Ti0.997V0.003O2 is characterized by an energy gap of 3.16 eV. For ScV6Sn6, the energy gap is zero. PrV2Al20 has an energy gap of 0 eV. It is a metal. Take the energy gap of PbVO3Cl to be 2.25 eV. The energy gap in YbVO4 amounts to 3.79 eV. The energy gap of Sr2V2Se3O13 is 2.96 eV. The conduction band of V3O5 lies 0.62 eV above its valence band. V2GeC has an energy gap of 0 eV. It is a metal. V3Ga is a metal, with no energy gap. The energy gap in U3F12(H2O) amounts to 3.8 eV.